Values from experiment

Q: What band gap has been measured for CdTe (P63mc, nanostructure, wurtzite, micro-photoluminescence)?
A: 1.53 eV.

Task: give the experimental result for CuIn5Te8 (I-42m, UV-vis absorption).
Answer: band gap 0.94 eV

Task: give the experimental result for Ag3AuSe2 (I4132, powder, diffuse reflectance).
Answer: band gap 0.9 eV

Q: What band gap has been measured for Pb5Sb4S11 (P21/c, powder, diffuse reflectance absorption edge)?
A: 1.34 eV.